Co4Sc5Si10 is a metallic conductor, and has no band gap.

AgScO2 is known to have a band gap of approximately 3.8 eV.

ScS is a metal (E_g = 0 eV).

With a band gap of approximately 1.83 eV, ZnSc2S2.8Se1.2 is a semiconductor.

GdScS3 possesses a band gap of 2.1 eV.

E_g(ScCuCa0.01O2) = 3.91 eV.

The accepted value for the band gap of ZnSc2S4 is approximately 2.1 eV.

The valence and conduction bands of ScP are separated by around 1.1 eV.

How wide is the band gap in Sr3Sc2Cu2S2O5? It's 3.14 eV.

The band gap of ScGa3 is 0 eV, as it is metallic.